Some typical values of the energy gap are 2.92 eV for KAg2PS4, 3.3 eV for BPS4, 0 eV for Nb21S8 and 3.15 eV for Ca2GeGa2S6O.